YNiBC is metallic, so its band gap is 0 eV.

BiB2O4(OH) is characterized by a band gap of about 4.28 eV.

MnB has no band gap: it is a metal.

BMo2 has no band gap: it is a metal.

B6P is known to have a band gap of approximately 3.3 eV.

The band gap in BS amounts to 3.1 eV.